Band-gap energy
- GeS0.63Se0.37: 1.42 eV
- Bi₂TeSe₂: 0.25 eV
- Pb₇Bi₄Se₁₃: 0.29 eV
- SrHgGeSe₄: 2.42 eV